| Compound | $E_g$ (eV) |
|---|---|
| K₂CsSb | 1.0 |
| Cs₂ZnGe₃S₈ | 3.32 |
| Cs₂NaInCl₆ | 4.9 |
| CsAgTeS₃ | 2.4 |
| Cs₂SnI₃Br₃ | 1.43 |
| Cs₂KBiCl₆ | 3.35 |